Some typical values of the band gap are 4.75 eV for Sr₅Ta₄O₁₅, 0 eV for TaAl₃, 2.21 eV for Rb₃Ta₂AsS₁₁, 0 eV for Ta₃Be₂, 4.0 eV for CaTa₂O₆, 1.95 eV for BaSrTa₂(NO₂)₂, 4.0 eV for Ta₂O₅, 0 eV for TaSe₃, 0 eV for PtTa and 0.53 eV for TaFeSb.